Another example is Na2GeSe3, with a band gap of 2.6 eV. Eg(Na6ZnSe4) = 3.0 eV. The valence and conduction bands of GeS0.15Se0.85 are separated by approximately 1.21 eV. Eg(ZnSe0.5Te0.5) = 2.3 eV. Consider SnS1.4Se0.6, which has a band gap of about 1.65 eV. Going from rhenium selenide sulfide to Ba3In2Ag2Se2O5, the band gap rises from 1.39 eV to 1.44 eV. The band gap of Al0.9In1.1Se3 is 2.3 eV. Barium triselenide (BaSe3) possesses a band gap of approximately 1.6 eV. The valence and conduction bands of CuGa0.25In0.75Se2 are separated by about 1.13 eV.